Reported measurements

compound & method & value [A] \\
\hline
YBi2ClO4 (P4/mmm, powder): Mean (Y,Cd)-O bond length (8-fold site) in Bi2Y0.8Cd0.2O4Cl, where Cd replaces 20% of the Y (not Bi); longer than the 2.3662 A of undoped Bi2YO4Cl & experiment & 2.3729 \\